Table 1. Forbidden gap of some solids
Material	$E_g$ (eV)
Sr4Ta2O9	4.81
yttrium titanium oxysulfide	1.9
Bi0.6Dy0.4VO4	2.62
lanthanum oxide bromide	5.35